Gap
- bismuth germanate: 4.1 eV
- Cu2ZnSn0.5Ge0.5S4: 1.94 eV
- lanthanum digermanide (LaGe2): 0 eV
- GeRh: 0 eV
- iron germanide (FeGe): 0 eV
- Na4MgGe2Se6: 2.53 eV
- Na2ZnGe2Se6: 2.36 eV
- Sr2CdGe2OS6: 3.13 eV
- Cr3Ge: 0 eV
- Ge10Ir4Lu5: 0 eV